Bandgap
- IrAsSb: 0.4 eV
- Y2Ir2O7: 0.4 eV
- CeIr3: 0 eV
- Ir2Th: 0 eV
- Ir3Y: 0 eV
- CeIrIn5: 0 eV